Table 5. Band gap of some solids
Material	Eg (eV)
Cu2HgGeS4	1.6
K2Cu2GeS4	2.3
Cu3Sn	0
CuTaN2	1.5
Cu7GeSe5I	1.37
CuSm3GeS7	2.29
Cu3HoS3	1.65
Cu3AsS3	1.0
Cu2BaGeSe4	1.88
Cu2Sn3S7	0.93